Some typical values of the band gap are 1.09 eV for CuInS0.8Se1.2, 0.55 eV for In0.14Ga0.86Sb, 2.4 eV for NaInSnS₄, 2.36 eV for Cs₂InAgBr₆, 0 eV for U₂RhIn₈, 0.93 eV for Cu0.2Ag0.8InTe2, 0 eV for CePdIn, 3.98 eV for Ga1.4In0.6O3, 2.0 eV for In₂S₃ and 2.47 eV for CsInSn₂S₆.